Band gap
- Ge2Sb2Te5: 0.5 eV
- Fe2GeS4: 1.36 eV
- Ge2SeS: 1.28 eV
- Ag2SrGeS4: 1.73 eV